Values from experiment

Measurements on Ga2O3 (C2/m, film, monoclinic beta, UV-Vis absorption, 300 K) yield a band gap of 4.86 eV.
By experiment, one obtains for AgNb0.35Ta0.65O3 (Pbcm, UV-vis absorption) a band gap of 3.0 eV.
Measurements on NaCl (Fm-3m) yield a band gap of 8.5 eV.
Measurements on NiO (R-3m, film, optical transmittance) yield a band gap of 3.69 eV.
Measurements on Bi2Te1.5S1.5 (R-3m, ARPES at 10-80 K) yield a band gap of 0.2 eV.
Measurements on Li2SrGeS4 (I-42m, powder, optical absorption edge) yield a band gap of 3.75 eV.
By experiment, one obtains for In0.821Ga0.179As (F-43m, free-exciton photoluminescence and transmission, 0 K) a band gap of 0.54 eV.
Measurements on Eu3Ag2Ge2Se8 (I-43d, powder, diffuse reflectance, 300 K) yield a band gap of 2.0 eV.
Measurements on Zn0.5Mg0.5Ga2O4 (Fd-3m, optical absorption edge) yield a band gap of 4.57 eV.
Measurements on YbB12 (Fm-3m, face-centered cubic, four-probe dc resistance) yield a band gap of 0.01 eV.
By experiment, one obtains for Ca2InSbO6 (P21/c, powder, diffuse reflectance) a band gap of 4.5 eV.
By experiment, one obtains for CdSe0.19Te0.81 (F-43m, photoluminescence exciton peak) a band gap of 1.43 eV.
By experiment, one obtains for Cu0.675Ga0.62Ge0.365S2 (I-42d, diffuse reflectance, 295 K) a band gap of 2.24 eV.
By experiment, one obtains for HfO2 (P21/c, film, monoclinic, optical transmission spectroscopy) a band gap of 5.7 eV.
By experiment, one obtains for TlS (I4/mcm, thermal gap from electrical transport) a band gap of 0.94 eV.
Measurements on Zn0.94Fe0.01Cr0.05O (P63mc, doped, wurtzite, diffuse reflectance) yield a band gap of 3.26 eV.
By experiment, one obtains for Gd2Sn2O7 (Fd-3m, experimental value quoted from Pei et al. (2024)) a band gap of 4.9 eV.
By experiment, one obtains for Sb2Se3 (Pnma, nanostructure, optical absorption) a band gap of 1.18 eV.
By experiment, one obtains for InAs0.78Sb0.22 (F-43m, zinc blende, magneto-infrared transmission with k.p fit, 5 K) a band gap of 0.22 eV.
By experiment, one obtains for Sr2CaWO6 (P21/c, powder, double perovskite, optical gap quoted from earlier work) a band gap of 3.51 eV.
Measurements on CdGa2O4 (Fd-3m, powder, diffuse reflectance) yield a band gap of 3.5 eV.
Measurements on Zn2BHO4 (P21, powder, diffuse reflectance, 295 K) yield a band gap of 5.33 eV.
Measurements on LaScO3 (Pnma, film, ellipsometry) yield a band gap of 5.72 eV.
Measurements on Cu6Ge6O24H12 (R-3, powder, rhombohedral dioptase type, hexahydrate, UV-VIS reflectance, 300 K) yield a band gap of 3.76 eV.
By experiment, one obtains for CdAs2 (I4122, optical absorption, 300 K) a band gap of 0.99 eV.
Measurements on WSe2 (P63/mmc, monolayer, single layer, scanning tunneling spectroscopy, 77 K) yield a band gap of 2.12 eV.
Measurements on Ba2ZnS3 (Pnma, powder, optical absorption spectrum) yield a band gap of 3.18 eV.
Measurements on Ga0.6In1.4Se3 (P61, position of the exponential absorption edge (optical pseudogap), along c, 295 K) yield a band gap of 2.07 eV.
By experiment, one obtains for PbS (Fm-3m, film, optical absorption) a band gap of 0.4 eV.
Measurements on CoCu2O3 (Pmmn, nanostructure, diffuse reflectance) yield a band gap of 1.34 eV.
By experiment, one obtains for La2TeO6 (P212121, powder, diffuse reflectance) a band gap of 4.3 eV.
Measurements on InSe (R3m, few layer, 12 nm, rhombohedral gamma, photoluminescence) yield a band gap of 1.34 eV.